It takes 21.58 eV to lift an electron across the energy gap of neon (Ne). B4NdRh4 has no energy gap: it is a metal. With an energy gap of 2.65 eV, neodymium(III) sulfide is a semiconductor. Another example is neodymium sesquiselenide (Nd2Se3), with an energy gap of approximately 1.6 eV. The energy gap of NdOs4As12 is 0 eV, as it is metallic. Going from Nd4Se3O4 to Nd2SO2, the energy gap rises from 1.87 eV to 4.28 eV. Lu3NbO7's energy gap is around 3.8 eV. SrNb2V2O11 is a semiconductor. Its energy gap is 2.01 eV. The energy gap in Ag2Nb4O11 amounts to about 3.1 eV.